CaMg2AlN3 possesses a band gap of 3.54 eV. For AlGe2, the band gap is zero. NaAl(MoO4)2 (Eg = 4.5 eV) is a wide-gap material. Al1.04In0.96P2 exhibits a band gap of approximately 2.3 eV. Eg(tristrontium aluminate (Sr3Al2O6)) = 6.3 eV. CuGa0.3Al0.7O2 (Eg = 2.1 eV) is a semiconductor. How wide is the band gap in Ba2AlSbS5? It's 2.57 eV. The conduction band of FeGa2.724Al0.276 lies 0.42 eV above its valence band. Consider Al4SiO8, which has a band gap of 7.7 eV. Al2Lu is metallic, so its band gap is 0 eV.